For U3Au3Sn4, the band gap is zero.

The band gap of K2Cu2Sn2Se6 (1.04 eV) is narrower than that of K2Ag2SnSe4 (1.8 eV).

For Cs2SnCl2.57Br3.43, $E_g$ = 3.51 eV.